What is the band gap of Na2Nb4O11? It is 3.6 eV.

The band gap of CuTaO3 is 2.23 eV.

How wide is the band gap in gallium(III) phosphate? It's about 7.1 eV.

Gadolinium orthoniobate (GdNbO4) possesses a band gap of approximately 4.93 eV.